According to lab measurements, Nd3Si2ClO8 (C2/c) has a unit cell of 13.94 Å³ per atom.